{"formula": "CeN (Fm-3m)", "source": "experimental", "bulk modulus [GPa]": 153}
{"formula": "Ti0.456Mo0.536C0.008 (Im-3m, 295 K)", "source": "experimental", "bulk modulus [GPa]": 172}
{"formula": "La3O2(CN3) (Pnma, orthorhombic Pnma)", "source": "experimental", "bulk modulus [GPa]": 146}
{"formula": "Mo0.5W0.5C (P-6m2)", "source": "experimental", "bulk modulus [GPa]": 399.9}
{"formula": "Yb2O3 (Ia-3, polycrystal)", "source": "experimental", "bulk modulus [GPa]": 155}
{"formula": "Ba2MgWO6 (Fm-3m, powder)", "source": "experimental", "bulk modulus [GPa]": 137}
{"formula": "Hf3TaFe8 (P63/mmc)", "source": "experimental", "bulk modulus [GPa]": 247}
{"formula": "PbSiO3 (P2/c)", "source": "experimental", "bulk modulus [GPa]": 52}
{"formula": "CaF2 (Fm-3m, fluorite)", "source": "experimental", "bulk modulus [GPa]": 82}
{"formula": "YbB12 (Fm-3m, 0 K)", "source": "experimental", "bulk modulus [GPa]": 201.5}
{"formula": "BaF2 (Fm-3m, fluorite)", "source": "experimental", "bulk modulus [GPa]": 56.9}
{"formula": "Nb0.75Mo0.25 (Im-3m, 298 K)", "source": "experimental", "bulk modulus [GPa]": 188.8}
{"formula": "C (Fd-3m, diamond)", "source": "experimental", "bulk modulus [GPa]": 442}
{"formula": "Lu2Ir2O7 (Fd-3m, powder, pyrochlore, 300 K)", "source": "experimental", "bulk modulus [GPa]": 210.4}
{"formula": "Zr (P63/mmc, polycrystal)", "source": "experimental", "bulk modulus [GPa]": 95.3}
{"formula": "Pb2SnO4 (Pbam, powder, orthorhombic ambient phase)", "source": "experimental", "bulk modulus [GPa]": 36}
{"formula": "FeVO4 (P-1, give or take 4, by x-ray diffraction under pressure, on a single crystal)", "source": "experimental", "bulk modulus [GPa]": 80}
{"formula": "CaCO3 (R-3c, 295 K)", "source": "experimental", "bulk modulus [GPa]": 73.3}
{"formula": "Bi(BO2)3 (C2, powder)", "source": "experimental", "bulk modulus [GPa]": 38}
{"formula": "BN (F-43m, zinc blende)", "source": "experimental", "bulk modulus [GPa]": 400}
{"formula": "TiP2O7 (Pa-3, powder)", "source": "experimental", "bulk modulus [GPa]": 42}
{"formula": "Mg3Bi2 (P-3m1, powder, trigonal CaAl2Si2-type, 300 K)", "source": "experimental", "bulk modulus [GPa]": 37}
{"formula": "YbMg2Bi2 (P-3m1)", "source": "experimental", "bulk modulus [GPa]": 37.6}
{"formula": "NbN (P63/mmc, ceramic, hexagonal epsilon, 300 K)", "source": "experimental", "bulk modulus [GPa]": 373}